LiCoPO4
Band-gap energy: 4.6 eV

NaGe3P3
Band-gap energy: 2.06 eV

AlPO4
Band-gap energy: 8.1 eV

CoPS
Band-gap energy: 0.4 eV